Bandgap
- AuSn: 0 eV
- Cu2Sn3S7: 0.93 eV
- ZrSnS3: 1.16 eV
- Li2SrSnS4: 3.1 eV
- BaHgSnSe4: 1.98 eV
- dicalcium stannide (Ca2Sn): 0.9 eV
- tin selenide (SnSe): 0.9 eV
- CsSnIBr2: 1.65 eV
- Rb2Hg3Sn2S8: 2.4 eV
- tin disulfide (SnS2): 2.2 eV